Bi2Ti4O11 is a wide-gap material with a band gap of 3.24 eV.

Ti(SnO2)2 possesses a band gap of approximately 1.5 eV.

The band gap of Ti0.995V0.005O2 is 3.21 eV.

Ti2SC is a metal (Eg = 0 eV).

TiSi is a metallic conductor, and has no band gap.

What is the band gap of SrLa2Ti3O10? It is around 3.14 eV.